Pb2BO3Br possesses a gap of 3.33 eV. Sr2PbO4 is characterized by a gap of 1.75 eV.